Sr5Ta4O15
Band gap: 4.75 eV

GaTaO4
Band gap: 4.61 eV

LaTa3O9
Band gap: 3.87 eV

MgTa2O6
Band gap: 4.28 eV

NaTaO3
Band gap: 4.0 eV

Rb6Ta4S25
Band gap: 2.35 eV

VTa3S6
Band gap: 0 eV

Ta3Pt
Band gap: 0 eV

Ti75Ta25
Band gap: 0 eV

TaON (P21/c)
Band gap: 2.4 eV